{"formula": "Pt (Fm-3m): Maximum solid solubility of Y in fcc Pt (temperature not stated)", "source": "lab-measured", "value [at.% Y]": 0.7}